It takes 2.11 eV to lift an electron across the forbidden gap of EuAgSeF. With a forbidden gap of 2.2 eV, Al2Ag2Bi2S3Cl8 is a semiconductor.